How wide is the band gap in germanium monosulfide? It's approximately 1.65 eV. BeGeN2 possesses a band gap of 4.9 eV. Er(FeGe)2 is a metal, with no band gap. For SrNi2Ge2, the band gap is zero. With a band gap of approximately 2.1 eV, Tl4GeS4 is a semiconductor. TaGe0.5Si1.5 is a metallic conductor, and has no band gap.